FePSe3 (R-3): Lattice constant a (hexagonal axes) of R-3 FePSe3 under 1.4 GPa of hydrostatic pressure at room temperature, from a cell refined without symmetry constraints that gave b = 6.176 A (literature value at ambient pressure: 6.265 A) by measurement -> value 6.185 A
ZrO2 (Fm-3m, powder): Lattice constant of cubic (fluorite) zirconia with 3 mol% Y2O3, compressed to 27.9 GPa in neon at room temperature; the sample is tetragonal at ambient pressure and cubic from about 28 GPa by measurement -> value 4.934 A
VO2 (P42/mnm, powder, 383 K): Longer of two fitted V-O first-shell distances (3 O each) in undoped rutile VO2 at 110 °C, the Ge-free reference for a sample with 6% of V replaced by Ge by measurement -> value 1.949 A
NO2 (Im-3): Observed (110) lattice-plane spacing of cubic Im-3 alpha-N2O4 compressed to 6.2 GPa (the cubic lattice constant fitted to ten reflections is 7.178 A, against 7.77 A at ambient pressure and -40 degC in earlier work) by measurement -> value 5.073 A
Zr (P63/mmc, along a, 298 K): Lattice constant a of hcp Zr compressed to a pressure of 5.34 GPa at 298 K, down from 3.233 A at zero pressure by measurement -> value 3.176 A
Mg (P63/mmc, powder, 300 K): Lattice constant a of hcp Mg under a pressure of 4.53 GPa at 300 K (about 3.20 A at zero pressure) by measurement -> value 3.094 A
Se (R-3m, powder, 295 K): Lattice constant a (hexagonal axes) of beta-Po-type Se at a pressure of 94 GPa by measurement -> value 3.8687 A
CaMoO4 (I41/a): Lattice constant a of scheelite CaMoO4 under a hydrostatic pressure of 5.10 GPa, down from 5.222 A at ambient pressure by measurement -> value 5.138 A
TiO2 (I41/amd): Lattice constant a of TiO2 in the rutile structure (P42/mnm); anatase has a = 3.785 A and c = 9.514 A by measurement -> value 4.593 A
BiI (C2/m, 135 K): Lattice constant c of alpha-Bi4I4 (C2/m, two layers per cell, monoclinic angle 92.979 deg) at 135 K; it nearly halves to 10.4811 A in the same crystal as beta-Bi4I4 (C2/m, one layer per cell, 107.885 deg) at 302 K by measurement -> value 19.841 A
B (R-3m, 293 K): Length of the three-centre B2-B2 bond between icosahedra in alpha-boron, its most compressible bond, under a quasi-hydrostatic pressure of 59 GPa at 293 K, shortened from 1.9869 A at 5.7 GPa by measurement -> value 1.8143 A
MoP (P-6m2, powder, 295 K): Lattice constant a (absolute value) under 10.3 GPa of hydrostatic pressure at room temperature; it shrinks from 3.2203 A at 0.8 GPa in the same run by measurement -> value 3.1705 A
InP (F-43m, film, 1 nm): Upper limit on the size of the change in the As-In nearest-neighbour bond length with As concentration in 1 nm strained InAs(x)P(1-x) layers on InP; the bond length stays nearly constant, as in bulk alloys of similar composition by measurement -> value 0.02 A
P2W (C2/m, Cmc21 setting): Lattice constant c of the orthorhombic Cmc21 polymorph (beta-WP2), the alternative to monoclinic C2/m alpha-WP2; absolute value in the standard Cmc21 setting, not a difference by measurement -> value 4.9732 A
WO3 (P21/c): Measured lattice constant a of the tetragonal P4/nmm phase of WO3, at high temperature (the phase exists above about 900 degC) by measurement -> value 5.29 A
MnTe (P63/mmc, powder, 250 K): Lattice constant c of antiferromagnetic MnTe at 250 K under 0.3 GPa hydrostatic pressure: 6.677 A, down from 6.685 A at ambient pressure and 250 K by measurement -> value 6.677 A
Mn3Ge (P63/mmc, 295 K): Lattice constant a at room temperature, in the 120° antiferromagnetic state (Néel temperature 365 K); the value itself, not a change by measurement -> value 5.3315 A
Ce (Fm-3m, 1041 K): Cubic lattice constant a of bcc delta-Ce at 1041 K and zero pressure (fcc gamma-Ce has a = 5.1610 A at room temperature) by measurement -> value 4.11 A
BaTiO3 (Pm-3m, powder, 300 K): Distance from Zr on the Ti site to its nearest Ba neighbours in cubic BaTi0.75Zr0.25O3 at 300 K by measurement -> value 3.544 A
MnAl2O4 (Fd-3m, 296 K): Mean tetrahedral cation-oxygen bond length with Al on 10% of the tetrahedral Mn sites (and as many Mn on Al sites); the antisites shorten it from the 2.036 Å reference length for tetrahedral Mn2+-O in spinels by measurement -> value 2.0034 A
Ni (Fm-3m, polycrystal): Distance from substitutional Ru to its second-neighbour Ni shell in fcc Ni with 0.2 at.% Ru (uncertainty 0.02 A; the same as in pure Ni within error) by measurement -> value 3.51 A
YMnO3 (Pnma, 21 K): Size of the uniform polar displacement of Mn along c (Pnma; a in Pbnm), with Y held fixed, in the E-type antiferromagnetic state at 21 K relative to the paramagnetic state at 50 K by measurement -> value 0.0041 A
CaO (Fm-3m, powder, 295 K): Cd-O nearest-neighbour bond length in rock-salt CaO with 60% of the Ca replaced by Cd, at room temperature by measurement -> value 2.354 A
InNi3 (P63/mmc): Measured lattice constant c of hexagonal Ni3In, a paramagnet with no magnetic order; the value itself, not a change (temperature not stated) by measurement -> value 4.234 A
MnAl (P4/mmm, powder): Lattice constant a of the four-atom face-centred tetragonal cell (sqrt(2) times the primitive a) of carbon-stabilised tau-MnAl with a nominal 1 at.% Zr added in place of Mn (Mn53Al43C3Zr1), up from 3.901 A in Zr-free Mn54Al43C3; how much Zr entered the lattice was not measured by measurement -> value 3.912 A
BaTiO3 (R3m, film): Out-of-plane pseudocubic lattice spacing of the BaTiO3 layers in a (001) BaTiO3/BaZrO3 superlattice of period 6.6 nm (64% BaZrO3 by thickness) at room temperature; shorter than bulk BaTiO3's a = 3.992 A because the layers are stretched in plane by measurement -> value 3.9 A
LaNbO4 (C2/c): Shorter of the two cell edges normal to the unique axis, in the body-centred I2/a cell, at 3.26 GPa hydrostatic pressure, down from 5.2030 A at room pressure by measurement -> value 5.1456 A
K2SnCl6 (P4/mnc, powder, P21/n setting, 40 K): Lattice constant b (unique axis) of the low-temperature monoclinic phase (No. 14) at 40 K, in the P21/n setting, whose axes correspond to those of the P4/mnc cell by measurement -> value 7.012 A
Ga2Se3 (Cc, film): Out-of-plane lattice constant of the zinc-blende subcell of a thin epitaxial Ga2Se3 film on Si(001) with about 8% of the cations Cr. A similar undoped film has 5.436 A, so Cr shrinks it by 0.004 A by measurement -> value 5.432 A
Mn3Ga (P63/mmc, polycrystal, 295 K): Room-temperature lattice constant a of Mn3Ga in the tetragonal D022 (I4/mmm) structure instead of the hexagonal P63/mmc one by measurement -> value 3.9123 A
TiC (Fm-3m, (001) face): Rumpling of the top layer of the clean TiC(001) surface: height of the C atoms above the Ti atoms (C moves outward, Ti inward), uncertainty 0.04 A by measurement -> value 0.13 A
NiSbS (P213, powder, 295 K): Ni–Sb bond length when Se replaces all of the S in NiSbS (isostructural end member NiSbSe), at room temperature; longer than the 2.563 Å quoted for unsubstituted NiSbS by measurement -> value 2.579 A